SmNbO₄ has a forbidden gap of about 4.95 eV. With a forbidden gap of around 8.3 eV, Ca₂P₂O₇ is an insulator. Pb2Ru2O6.5 is metallic, so its forbidden gap is 0 eV. Gd₂FeSbO₇ is a semiconductor. Its forbidden gap is approximately 2.15 eV.